Bi4B2O9
Bandgap: 3.02 eV

NaV2O5
Bandgap: 0.9 eV

YbNbO4
Bandgap: 4.9 eV

Ca3V2O8
Bandgap: 3.55 eV

NdO
Bandgap: 0 eV

Pb2TiOF(SeO3)2Cl
Bandgap: 3.34 eV